For BiSCl, the energy gap is 1.89 eV. CoTa3S6 is a metal, with no energy gap. What is the energy gap of LaErS3? It is 1.6 eV. Consider K2SnAs2S6, which has an energy gap of approximately 1.89 eV.